## Ti3Al (P63/mmc)
Measured results
bulk modulus: 113 GPa